The energy gap of VB₂ is 0 eV, as it is metallic.

LaNi₁₂B₆ has an energy gap of 0 eV. It is a metal.

What is the energy gap of Cr₅B₃? It has none, as it is a metal.

B₂Ir₃La has no energy gap: it is a metal.

For Ba₂Mg(BO₂)₆, the energy gap is approximately 6.97 eV.

It takes about 0.5 eV to lift an electron across the energy gap of B₆Si.